Reported measurements

## C3H7O2N (P212121, 60 K)
Experimental results
unit cell: a = 5.785 Å, b = 5.942 Å, c = 12.261 Å, 8.11 Å³ per atom

## NbIrTe4 (Pmn21, orthorhombic layered, 300 K)
Experimental results
unit cell: a = 3.79 Å, b = 12.521 Å, c = 13.143 Å